BaZn(TeO3)Cl2
Energy gap: 4.48 eV

Cs2SnCl5.11Br0.89
Energy gap: 4.42 eV